AlCuCCl4O (P-1, 298 K) by measurement -> unit cell a = 6.88 Å, b = 7.01 Å, c = 8.74 Å
K3NaTh2O6 (C2/c) by measurement -> unit cell 17.8 Å³ per atom
VO2 (C2/m) by measurement -> unit cell a = 12.09 Å, b = 3.7 Å, c = 6.43 Å
Ca2Nb2O7 (P21) by measurement -> unit cell c = 13.38 Å
SnH6C2S (P43212) by measurement -> unit cell a = 9.62 Å, c = 17.19 Å, 13.3 Å³ per atom
PW3O11 (P212121) by measurement -> unit cell a = 5.29 Å, b = 6.56 Å, c = 23.55 Å, 13.6 Å³ per atom
MnCr2O4 (Fd-3m, powder, 300 K) by measurement -> unit cell a = 8.44 Å
Rb3SbS4 (Pnma) by measurement -> unit cell a = 9.6 Å, b = 11.16 Å, c = 9.77 Å, 32.7 Å³ per atom